Table 8. Band gap of some solids
Material	Eg (eV)
C2H8CdI2N4S2	3.83
BiSeI	1.32